PbBiO₂Br
Band gap: 2.47 eV

AgPbBiSe₃
Band gap: 0.48 eV

Zr₃Pb
Band gap: 0 eV

Pb₉Sb₂₂S₄₂
Band gap: 1.48 eV